Experimental results

Experiment gives Co2MnGa (Fm-3m, 5 K) a saturation moment per atom of 1.018 μB.
Experiment gives MnCo1.5Fe0.5Ge (Fm-3m, 5 K) a saturation moment per atom of 1.123 μB.
Experiment gives V0.2Cr0.8S1.5 (R-3, 5 K) a saturation moment per atom of 0.092 μB.
Experiments find that NaYbSe2 (R-3m, in the basal plane, 0.47 K) has a saturation moment per atom of 0.375 μB.
Experiments find that LaCrSb3 (Pbcm, along b, 2 K) has a saturation moment per atom of 0.322 μB.
Experiment gives URhSi (Pnma, 2 K) a saturation moment per atom of 0.1903 μB.
Experiment gives Fe0.657Co0.339Al0.004 (Im-3m, 5 K) a saturation moment per atom of 2.364 μB.
Experiment gives Th2Fe17N2.6 (R-3m, 5 K) a saturation moment per atom of 1.755 μB.
Experiments find that MnCo1.75Fe0.25Ge (Fm-3m, 5 K) has a saturation moment per atom of 1.212 μB.
Experiments find that Sm2MnNiO6 (P21/c, polycrystal, 5 K) has a saturation moment per atom of 0.521 μB.
Experiments find that Mn0.7733Fe0.1933Ga0.3333 (P63/mmc, 5 K) has a saturation moment per atom of 0.1154 μB.
Experiment gives TiCo2Sn (Fm-3m) a saturation moment per atom of 0.48 μB.
Experiment gives Zn0.06Fe2.94O4 (Fd-3m, nanostructure, 5 K) a saturation moment per atom of 0.6234 μB.
Experiments find that Ni0.45Pt0.55 (Fm-3m, 5 K) has a saturation moment per atom of 0.08331 μB.
Experiments find that Fe0.3333Co0.3333Ni0.3333 (Fm-3m, 5 K) has a saturation moment per atom of 1.7 μB.
Experiments find that CuCr2O4 (Fddd, powder, orthorhombic distorted spinel, 2 K) has a saturation moment per atom of 0.1036 μB.
Experiments find that Eu3Bi2(SF)4 (I4/mmm, polycrystal, 5 K) has a saturation moment per atom of 1.291 μB.
Experiment gives K3Gd(PO4)2 (P21/m, powder, 1.8 K) a saturation moment per atom of 0.4807 μB.
Experiment gives Ba2NaOsO6 (Fm-3m) a saturation moment per atom of 0.02 μB.
Experiment gives Lu2NiMnO6 (P21/c, 2.5 K) a saturation moment per atom of 0.52 μB.
Experiment gives Co1.48MnGa1.52 (F-43m, 5 K) a saturation moment per atom of 0.3125 μB.
Experiment gives EuRu4Sb12 (Im-3, polycrystal, 2.1 K) a saturation moment per atom of 0.3647 μB.
Experiments find that Nd5Co21B4 (P6/mmm) has a saturation moment per atom of 1.037 μB.
Experiment gives MnSb0.5 (P4/nmm) a saturation moment per atom of 0.624 μB.
Experiment gives GdI2 (P63/mmc, powder) a saturation moment per atom of 2.443 μB.
Experiment gives Ni2MnIn (Fm-3m) a saturation moment per atom of 1.085 μB.
Experiments find that GdCo3B2 (P6/mmm) has a saturation moment per atom of 1.15 μB.
Experiment gives CrNb3S6 (P6322, sqrt3 x sqrt3 Cr-intercalated 2H-NbS2, 4.2 K) a saturation moment per atom of 0.29 μB.
Experiment gives Fe2CoSi (Fm-3m, polycrystal, 1.8 K) a saturation moment per atom of 1.3 μB.
Experiments find that Fe3O4 (Fd-3m, cubic inverse spinel) has a saturation moment per atom of 0.5814 μB.
Experiments find that FeGe (P213, cubic B20) has a saturation moment per atom of 0.5 μB.
Experiments find that Mn3GaC (Pm-3m, powder, 4.2 K) has a saturation moment per atom of 0.6622 μB.